[lab-measured] TiCr2 (Fd-3m, polycrystal): Approximate solubility limit of V in cubic C15 TiCr2 at 1000 C, in equilibrium with the bcc Ti-Cr-V solid solution; the dissolved V mainly replaces Cr, not Ti: value = 10 wt.% V